formula	unit cell (measured)
Na5Ca2AlP4O16 (Cc)	12.64 Å³ per atom
TiPt (Pmma, powder)	a = 4.55 Å
CsYbS2 (R-3m)	a = 4.022 Å, c = 23.914 Å
Lu2Zn17 (R-3m)	a = 8.922 Å, c = 13.102 Å
Gd3Ni2 (C2/m, 293 K)	a = 13.445 Å, b = 3.727 Å, c = 9.646 Å
H12PdC5N2Cl2 (Pnma, 120 K)	a = 11.055 Å, b = 8.141 Å, c = 9.399 Å, 9.61 Å³ per atom
La2In0.72Li0.28Ge2 (P4/mbm, Mo2FeB2-type tetragonal, 300 K)	a = 7.614 Å, c = 4.45 Å
Ba2LuIrO6 (Fm-3m, powder, 4 K)	a = 8.284 Å
EuPd2Si2 (I4/mmm, powder, 300 K)	a = 4.24 Å, c = 9.863 Å
Mn2VHO5 (Pnma, 293 K)	a = 14.911 Å, b = 6.122 Å, c = 9.164 Å, 11.62 Å³ per atom
NaVSi2O6 (C2/c)	10.67 Å³ per atom
GdCo2Ge2 (I4/mmm, powder, ThCr2Si2-type tetragonal, 300 K)	a = 3.99 Å, c = 10.1 Å
CsIn3 (I-4m2)	a = 7.047 Å, c = 16.803 Å
Cs2MoP2O9 (Pbca, 296 K)	a = 8.394 Å, b = 9.376 Å, c = 25.31 Å, 17.79 Å³ per atom
MnC4BrO4 (P21/c, 100 K)	16.38 Å³ per atom
C3H7O2N (P212121, 23 K)	a = 5.794 Å, b = 5.928 Å, c = 12.26 Å, 8.10 Å³ per atom
NaMgPO4 (P212121, 293 K)	a = 6.828 Å, b = 8.819 Å, c = 15.244 Å, 10.93 Å³ per atom
K5In3F14 (P4/mnc, 113 K)	a = 7.91 Å, c = 11.883 Å, 16.90 Å³ per atom
UFeS3 (Cmcm, 296 K)	a = 3.801 Å, b = 11.615 Å, c = 8.702 Å
V0.98Co0.02 (Im-3m)	a = 3.022 Å
Mg10Si3O14F4 (Pnnm)	a = 5.05 Å, b = 13.969 Å, c = 8.64 Å, 9.83 Å³ per atom
H7C2SBrN4 (P-1, 295 K)	11.47 Å³ per atom
CsPrS2 (P63/mmc)	c = 16.02 Å
LaB6 (Pm-3m)	a = 4.158 Å, 10.27 Å³ per atom
FeBiO3 (R-3m)	a = 5.569 Å, c = 6.893 Å, 12.34 Å³ per atom
C10H8 (P21/c, 5 K)	b = 5.933 Å
Ca0.6Sr0.4Pd3P (Pnma, orthorhombic antiperovskite, Pnma setting, 295 K)	a = 9.002 Å, b = 6.173 Å, c = 6.511 Å
C17H12F2N2S (P-1, 293 K)	10.95 Å³ per atom
C12H12CdCl2N2O2 (P-1, 297 K)	10.04 Å³ per atom
Ir0.9Co0.1O2 (P42/mnm)	a = 4.504 Å, c = 3.146 Å
SiB2Mo5 (I4/mcm)	a = 6.01 Å, c = 11.049 Å, 12.47 Å³ per atom
Cr (Fm-3m)	a = 3.68 Å, 12.46 Å³ per atom